Values from experiment

composition & method & value [at.% Au] \\
\hline
SnPd2 (Pnma, polycrystal): Au content up to which Pd2Sn is seen to keep its orthorhombic Co2Si structure at 800 °C (solid solubility, at least this much, as a share of all atoms); Au replaces both Pd and Sn, with Sn falling from 33 to 31 at.% & experiment & 7 \\